Some typical values of the band gap are 3.1 eV for ZnS0.7O0.3, 2.72 eV for Cs2HgSn3S8, 3.44 eV for InPS4, 2.78 eV for CsGaS3, 1.09 eV for CuInS0.8Se1.2 and 2.41 eV for Hg3AsS4Cl.